Values from experiment

Q: What unit cell has been measured for SrCd2P2 (P-3m1, powder)?
A: a = 4.338 Å.